Measured properties

[experimental] CrP4 (C2/c): unit cell = a = 5.191 Å, b = 10.76 Å, c = 5.771 Å
[experimental] GdNiBi (F-43m, polycrystal): unit cell = a = 6.433 Å
[experimental] CuBi2O4 (P4/ncc, 75 K): unit cell = a = 8.499 Å, c = 5.8 Å, 14.96 Å³ per atom
[experimental] MnCo1.75Ir0.25Si (Fm-3m): unit cell = a = 5.711 Å